Sn3Se5S exhibits a band gap of 1.41 eV.

Another example is NaInSnS4, with a band gap of 2.4 eV.

The valence and conduction bands of Ba2Sb2O2S3 are separated by around 2.78 eV.

Zn5In2S8 is characterized by a band gap of about 2.84 eV.

For BaCoSO, the band gap is 1.3 eV.

Take the band gap of mercury chromium sulfide (HgCr2S4) to be 1.4 eV.

For ZnS0.7O0.3, Eg = 3.1 eV.

MnNb3S6 is a metal (Eg = 0 eV).

The band gap of BaSF is 2.7 eV.

Take the band gap of KBi3S5 to be approximately 1.26 eV.